Table 3. Band gap of some solids
Material	Eg (eV)
Tm(IO₃)₃	4.1
Ba0.5Sr0.5Nb2O6	3.4
lithium metaborate (LiBO₂)	7.56
Lu0.5Nd0.5VO4	3.65
KY(WO₄)₂	4.3
V₂Zn₃O₈	2.96
PrMnO₃	1.0
Zn₂Mo₃O₈	1.9
zinc oxide	3.35
CaTa₄O₁₁	4.4